Experiment gives AgAlS2 (I-42d, room-temperature gap) a band gap of 3.13 eV.

Experiment gives Gd3Ga5O12 (Ia-3d, spectroscopic ellipsometry and transmittance) a band gap of 5.66 eV.

Experiments find that Li2GeTeO6 (R3, powder, diffuse reflectance) has a band gap of 4.65 eV.

Experiments find that Al0.81In0.19N (P63mc, film, spectroscopic ellipsometry, in the basal plane, 300 K) has a band gap of 4.3 eV.

Experiments find that Bi2Te1.5S1.5 (R-3m, ARPES at 10-80 K) has a band gap of 0.2 eV.

Experiments find that NiO (Fm-3m, rocksalt (cubic)) has a band gap of 4.3 eV.

Experiments find that Sb2Se3 (Pnma, film, orthorhombic, quasi-1D ribbon structure, photothermal deflection spectroscopy) has a band gap of 1.15 eV.

Experiments find that In3As1.989P1.011 (F-43m, Varshni Eg(0) from temperature-dependent transmission and photoluminescence, 0 K) has a band gap of 0.7 eV.

Experiments find that Pb5(VO4)3Cl (P63/m, powder, diffuse reflectance) has a band gap of 2.99 eV.

Experiment gives Cs2AgBiBr6 (Fm-3m, diffuse reflectance, 300 K) a band gap of 1.79 eV.

Experiments find that CuGaSeTe (I-42d, film, optical transmittance and reflectance) has a band gap of 1.4 eV.

Experiment gives SnSe2 (P-3m1, 1T layered hexagonal (trigonal), scanning tunneling spectroscopy, 77.6 K) a band gap of 1.21 eV.